Li2SrTa2O7 is a wide-gap material whose energy gap is approximately 3.9 eV. Another example is BaSrTa2(NO2)2, with an energy gap of 1.95 eV. Ta3Pb is a metal (E_g = 0 eV). With an energy gap of about 4.4 eV, SrTa2O6 (orthorhombic) is a wide-gap material.